The accepted value for the forbidden gap of potassium chlorate (KClO₃) is 8.0 eV.

The accepted value for the forbidden gap of Cs₃Bi₂I₆Cl₃ is around 2.07 eV.

How wide is the forbidden gap in tritellurium dichloride? It's 1.52 eV.

The conduction band of CsPbBr1.2Cl1.8 lies 2.65 eV above its valence band.

Hg₇InS₆Cl₅ and Cs3Sb1.7Bi0.3Cl9 have forbidden gaps of 2.54 and 2.85 eV, respectively.